The band gap in Zn0.4Mg0.6WO4 amounts to 4.76 eV. Consider BiFeWO6, which has a band gap of approximately 2.35 eV. W3Si has no band gap: it is a metal. The band gap of RhW is 0 eV, as it is metallic. IrW3 has a band gap of 0 eV. It is a metal. Tungsten monocarbide (WC) has no band gap: it is a metal.